Sr₂CeIrO₆
Bandgap: 0.3 eV

Ce₃PtIn₁₁
Bandgap: 0 eV

CePt
Bandgap: 0 eV

CeRhGe₃
Bandgap: 0 eV